The band gap of LaGaS₂O is 3.0 eV. SrAl₁₂O₁₉'s band gap is approximately 7.6 eV. Cs₂Nb₄O₁₁ has a 3.7 eV band gap. Consider LaPO₄, which has a band gap of around 8.7 eV. The conduction band of GdBi₂ClO₄ lies 2.34 eV above its valence band. FeAgO₂ is a semiconductor with a band gap of 1.82 eV. The accepted value for the band gap of LiMgVO₄ is 3.43 eV. BaFe₂(PO₄)₂ has a 1.5 eV band gap. The band gap of Cs₂O is around 2.0 eV. For V₂Zn₃O₈, the band gap is 2.96 eV.